The forbidden gap in K2PtI6 amounts to approximately 1.36 eV. CsI ($E_g$ = 6.2 eV) is an insulator.